Reported measurements

Measurements on LuOs2 (P63/mmc, from the heat capacity, on a polycrystal) yield a Sommerfeld coefficient of 14.5 mJ/(mol K²).
Measurements on Zn (P63/mmc, from the heat capacity) yield a Sommerfeld coefficient of 0.64 mJ/(mol K²).
Measurements on MnGa4 (Im-3m, at low temperatures, by relaxation calorimetry, on several crystals glued together) yield a Sommerfeld coefficient of 9.15 mJ/(mol K²).
Measurements on CrSb2 (Pnnm, roughly, within experimental error, below 7 K, from the heat capacity, on a single crystal) yield a Sommerfeld coefficient of 0 mJ/(mol K²).
Measurements on NbSe2 (P63/mmc, from 0.6 to 10 K, by relaxation calorimetry, on a single crystal) yield a Sommerfeld coefficient of 19.09 mJ/(mol K²).
Measurements on Ta3Sb (Pm-3n, in a somewhat non-stoichiometric sample, from the heat capacity, on a sintered polycrystal) yield a Sommerfeld coefficient of 4.3 mJ/(mol K²).
By experiment, one obtains for Re3B (Cmcm, from the heat capacity, on a polycrystal) a Sommerfeld coefficient of 9.6 mJ/(mol K²).
By experiment, one obtains for BiAu2 (Fd-3m, by low-temperature heat capacity, on a single crystal) a Sommerfeld coefficient of 2.3 mJ/(mol K²).
By experiment, one obtains for BaGe3 (I4/mmm, from the heat capacity, on a polycrystal) a Sommerfeld coefficient of 6.32 mJ/(mol K²).
By experiment, one obtains for Ni3Sn (P63/mmc, from the heat capacity, on a polycrystal) a Sommerfeld coefficient of 9 mJ/(mol K²).
Measurements on Lu2CoGa8 (P4/mmm, from 1.8 to 10 K, from the heat capacity, on single crystals) yield a Sommerfeld coefficient of 4 mJ/(mol K²).
By experiment, one obtains for Re7B3 (P63mc, from the heat capacity, on a polycrystal) a Sommerfeld coefficient of 21.5 mJ/(mol K²).
By experiment, one obtains for NpSn3 (Pm-3m, in the antiferromagnetic phase) a Sommerfeld coefficient of 88 mJ/(mol K²).
By experiment, one obtains for V3Si (Pm-3n, below a martensitic transformation at 21.2 K, by heat capacity, on a single crystal) a Sommerfeld coefficient of 53 mJ/(mol K²).
By experiment, one obtains for UB2 (P6/mmm) a Sommerfeld coefficient of 10 mJ/(mol K²).
By experiment, one obtains for LuOs3B2 (P6/mmm, below 5 K, from the heat capacity, on a polycrystal) a Sommerfeld coefficient of 17.8 mJ/(mol K²).
Measurements on YCo9Si4 (I4/mcm, roughly, from the specific heat, on a polycrystal) yield a Sommerfeld coefficient of 200 mJ/(mol K²).
Measurements on LaSiIr (P213, at a low temperature, from the heat capacity, on a polycrystal) yield a Sommerfeld coefficient of 2.8 mJ/(mol K²).
Measurements on LaPd2Sb2 (P4/nmm, from the heat capacity) yield a Sommerfeld coefficient of 6.89 mJ/(mol K²).
By experiment, one obtains for CePtSi (I41md, roughly, at a low temperature, from the heat capacity, on a polycrystal) a Sommerfeld coefficient of 800 mJ/(mol K²).
Measurements on CuRh2Se4 (Fd-3m, at up to 6 K, from the heat capacity, on a polycrystal) yield a Sommerfeld coefficient of 21.08 mJ/(mol K²).
By experiment, one obtains for NbNi2Sn (Fm-3m) a Sommerfeld coefficient of 5.15 mJ/(mol K²).
Measurements on YbAgCu4 (F-43m, from 0.45 to 16 K, from the heat capacity, on a polycrystal) yield a Sommerfeld coefficient of 245 mJ/(mol K²).
Measurements on LaOs4Sb12 (Im-3, roughly, from the heat capacity) yield a Sommerfeld coefficient of 36 mJ/(mol K²).
By experiment, one obtains for LaB6 (Pm-3m) a Sommerfeld coefficient of 2.6 mJ/(mol K²).
Measurements on LaIn3 (Pm-3m) yield a Sommerfeld coefficient of 6.3 mJ/(mol K²).
Measurements on LiBi (P4/mmm, at a low temperature, from the heat capacity, on a single crystal) yield a Sommerfeld coefficient of 2.9 mJ/(mol K²).
Measurements on Ni2SnU2 (P4/mbm, from 7 to 17 K, from the heat capacity, on a single crystal) yield a Sommerfeld coefficient of 187 mJ/(mol K²).
Measurements on CoSe2 (Pa-3, from the heat capacity, on a single crystal) yield a Sommerfeld coefficient of 18 mJ/(mol K²).
Measurements on CaIrSi3 (I4mm, from 0.35 to 5 K, by heat capacity, on single crystals) yield a Sommerfeld coefficient of 6.6 mJ/(mol K²).
By experiment, one obtains for SrPd2As2 (I4/mmm, at low temperatures, from the normal-state heat capacity, on a single crystal) a Sommerfeld coefficient of 6.43 mJ/(mol K²).
By experiment, one obtains for PtGe (Pnma, below 6 K, from the heat capacity, on a polycrystal) a Sommerfeld coefficient of 1.39 mJ/(mol K²).